[measured] InNbO4 (P2/c, powder): highest zone-centre phonon = 817 cm⁻¹
[measured] MgAl2O4 (Fd-3m, cubic spinel): highest zone-centre phonon = 768 cm⁻¹
[measured] InNi2SbO6 (R3, 300 K): highest zone-centre phonon = 702 cm⁻¹
[measured] Li2RuO3 (P21/m, monoclinic dimerized honeycomb (valence bond crystal), 300 K): highest zone-centre phonon = 700 cm⁻¹